When BiOBr (P4/nmm, experimental value quoted from Springer Materials) is measured, the band gap is 2.92 eV.
When Cu3PSe4 (Pmn21, optical band gap) is measured, the band gap is 1.35 eV.
Researchers measured VO2 (C2/m, give or take 0.1, in a phase that strain holds, at an unstated temperature, by infrared spectroscopy and ellipsometry, on a twinned crystal) and found that its band gap is 0.6 eV.
When ZnS (P63mc, nanostructure, UV-visible absorption edge) is measured, the band gap is 3.88 eV.